What is the forbidden gap of Fe10Ti10O35? It is 2.5 eV.

With a forbidden gap of 0.32 eV, Y4Ti(SeO)4 is a narrow-gap material.